Cs₂SnGeBr₆ is a semiconductor whose energy gap is 1.9 eV. Cs₂TeBr₄I₂ possesses an energy gap of around 1.73 eV. Nb₃Br₈ and CrBr₃ have energy gaps of 0.37 and 1.48 eV, respectively. CsPbBr0.6Cl2.4 exhibits an energy gap of 2.79 eV. Cs3Bi2Br4.44I4.56 is a semiconductor. Its energy gap is 2.13 eV.